CePt₃B is a metal, with no band gap.

The band gap of SrPt₃P is 0 eV, as it is metallic.

AlPt is a metal, with no band gap.

Platinum diarsenide (PtAs₂) is a semiconductor whose band gap is 0.5 eV.